MnCdTe2 is known to have a band gap of around 2.1 eV.

The band gap in Cu0.68Ag0.3InTe2 amounts to 0.9 eV.

Ge3Bi2Te6's band gap is 0.24 eV.

The accepted value for the band gap of Ca2CdTeO6 is about 3.9 eV.

CoGeTe exhibits a band gap of 0.6 eV.

YbTe is known to have a band gap of about 1.8 eV.

For MnZnTe2, the band gap is approximately 2.0 eV.

Te2Br is a semiconductor whose band gap is approximately 0.6 eV.

With a band gap of approximately 0.86 eV, HgIn2Te4 is a semiconductor.

The band gap of PbBi0.4Sb1.6Te4 is around 0.16 eV.